Bandgap
- Y3Pt4Ge13: 0 eV
- YCr6Ge6: 0 eV